Some typical values of the bandgap are 6.2 eV for aluminium nitride (AlN), 2.3 eV for Al1.04In0.96P2, 0 eV for SrAlGe, 0 eV for UAlRh, 1.6 eV for aluminum antimonide (AlSb) and 2.2 eV for Al0.66In1.34Se3.